What is the band gap of BaYSi4N7? It is about 4.9 eV. The valence and conduction bands of AlN are separated by 6.2 eV. The accepted value for the band gap of Zn0.07Ga0.93N0.93O0.07 is 2.89 eV. Another example is BN (hexagonal), with a band gap of around 5.96 eV. Zn2PN3 is a wide-gap material with a band gap of 3.7 eV. TiN is a metallic conductor, and has no band gap. MgSnN2 ($E_g$ = 2.3 eV) is a semiconductor. CaNbO2N is characterized by a band gap of 2.0 eV. SrMg3SiN4 is a wide-gap material. Its band gap is around 3.9 eV. LaNiBN is a metal ($E_g$ = 0 eV).